Pb₂Rh has no energy gap: it is a metal.

LuRhO₃ has a 2.2 eV energy gap.

For GeRh, the energy gap is zero.

What is the energy gap of CeRhSn₂? It has none, as it is a metal.

RhV₃ is a metal, with no energy gap.

Rh₂O₃ (I) ($E_g$ = 1.4 eV) is a semiconductor.

For CrAsRh, the energy gap is zero.

Another example is RhAsSb, with an energy gap of around 0.4 eV.

LaRh₅ is a metal, with no energy gap.

Rh has no energy gap: it is a metal.